Iridium ditelluride is metallic, so its band gap is 0 eV.

Dilanthanum tritelluride exhibits a band gap of around 1.4 eV.

SnTe(PbSe)₄'s band gap is approximately 0.14 eV.

The band gap in tellurium amounts to about 0.33 eV.